For AgBi(PS3)2, Eg = 1.7 eV.

For MnPS3, Eg = 3.0 eV.

BiPO4 (P21/c) possesses a band gap of 3.85 eV.

The valence and conduction bands of RuP4 are separated by approximately 0.38 eV.

For CoP3, Eg = 0.43 eV.

Take the band gap of BaPS3 to be around 4.3 eV.

SrPt3P has no band gap: it is a metal.

CaPd2P2 has a band gap of 0 eV. It is a metal.

SrNi2P2 is metallic, so its band gap is 0 eV.

Another example is CoP2, with a band gap of 0.34 eV.